Ba0.42Sr0.58Si2's bandgap is approximately 1.17 eV.

The conduction band of BaFMgBi lies approximately 0.9 eV above its valence band.

Ba₂YInSe₅ is a semiconductor. Its bandgap is around 2.31 eV.

With a bandgap of 2.8 eV, Ba₃In₂O₆ is a semiconductor.